Cu0.65Ga0.615Ge0.375S2
Bandgap: 2.36 eV

Cu₂HgGeS₄
Bandgap: 1.6 eV

copper divanadate
Bandgap: 2.2 eV

CuNbN₂
Bandgap: 1.3 eV